Ta₃Pd₃Te₁₄ is a metal (Eg = 0 eV). Palladium diphosphide (PdP₂) has a 0.65 eV gap. Pd1.25Te2 has no gap: it is a metal. UPdSb is a metal, with no gap.